Y2GdSbO7 exhibits a band gap of around 2.44 eV.

Consider zinc orthogermanate, which has a band gap of 4.68 eV.

Sr3GeOSe4's band gap is approximately 3.52 eV.

Na3BiO4 possesses a band gap of approximately 2.61 eV.

Al23O27N5 is an insulator with a band gap of 6.2 eV.

Distrontium copper trioxide (Sr2CuO3) is a semiconductor with a band gap of 1.5 eV.

The accepted value for the band gap of potassium trivanadate (KV3O8) is 1.91 eV.

$E_g$(Sb2PbO6) = 3.54 eV.

For Pb2V2Se2O11, the band gap is 2.39 eV.

The conduction band of Bi2InNbO7 lies 2.7 eV above its valence band.